Band gap
- Sc3CoC4: 0 eV
- RbCdCO3F: 5.35 eV
- ThC2: 0 eV
- KPb2C2O6F: 3.9 eV
- B4.3C: 2.09 eV
- KHgC4: 0 eV